Consider Tl4SiSe4, which has a band gap of approximately 1.7 eV.

The band gap of CeIr2Si2 is 0 eV, as it is metallic.

What is the band gap of CePt3Si? It has none, as it is a metal.

What is the band gap of LaPt3Si? It has none, as it is a metal.

The band gap of SiSbTe3 is 0.6 eV.

Molybdenum borosilicide is a metal, with no band gap.

Ba1.9Eu0.1MgSi2O7 possesses a band gap of around 6.89 eV.

LiLaSiS4 is a wide-gap material. Its band gap is approximately 3.71 eV.

Pentatungsten trisilicide (W5Si3) is a metal (Eg = 0 eV).

For gadolinium oxyorthosilicate, the band gap is 5.95 eV.